Reported measurements

| formula | unit cell, experimental |
|---|---|
| TiSe1.2S0.8 (P-3m1) | a = 3.48 Å, c = 5.9 Å |
| GdSi2Pt2 (P4/nmm) | a = 4.18 Å, c = 9.81 Å, 17.2 Å³ per atom |
| La21Mn8Sb7C12 (Fm-3m, 295 K) | a = 16.48 Å, 23.3 Å³ per atom |
| Tb2MnCoO6 (P21/c, powder, 295 K) | a = 5.28 Å, b = 5.58 Å |
| MnTe2O5 (P42/nbc) | a = 8.76 Å, c = 12.99 Å, 15.6 Å³ per atom |
| NaTaO3 (Pm-3m) | a = 3.93 Å, 12.1 Å³ per atom |
| KFeO2 (Pbca) | a = 5.58 Å, b = 11.23 Å, c = 15.89 Å, 15.5 Å³ per atom |
| MgH8C3N2O6 (P212121, 200 K) | a = 7.4 Å, b = 7.89 Å, c = 13.77 Å, 10.1 Å³ per atom |
| LiMn1.5Ti0.5O4 (Fd-3m) | a = 8.3 Å |
| Ca2PI (R-3m) | a = 4.31 Å |
| Bi2Rh2O7 (Fd-3m, powder, 295 K) | a = 10.28 Å |
| UPb3 (Pm-3m) | a = 4.79 Å |
| Pb2SeO4F2 (C2/c, powder) | a = 14.08 Å, b = 4.63 Å, c = 8.86 Å |
| AlClO (Pmmn) | a = 3.61 Å, b = 3.62 Å, c = 7.67 Å, 16.7 Å³ per atom |
| K2H4Pt(N2O5)2 (P-1, 293 K) | a = 6.57 Å, b = 7.01 Å, c = 7.29 Å |
| EuZn2As2 (P-3m1, trigonal layered) | a = 4.21 Å, c = 7.17 Å |
| Gd4TiSe4O4 (C2/m) | 19.6 Å³ per atom |
| C5H5O3N2F3 (P21/c, 113 K) | 10.2 Å³ per atom |
| In0.8Pd2.36Cu0.84 (I4/mmm) | a = 4.12 Å, c = 7.1 Å |
| UNi5Ge3 (Pnma) | a = 19.14 Å, b = 3.92 Å, c = 6.75 Å, 14.0 Å³ per atom |
| KMnBi (P4/nmm, powder, 8.5 K) | c = 8.27 Å |
| C6H7O4NICl (P-1, 298 K) | 11.9 Å³ per atom |
| CuMnP (Pnma, orthorhombic Pnma) | a = 6.32 Å, b = 3.72 Å, c = 7.09 Å |
| Bi2B8O15 (P-1, 293 K) | 12.0 Å³ per atom |